Researchers measured NdSBr (P21/c) and found that its unit cell is 27.81 Å³ per atom.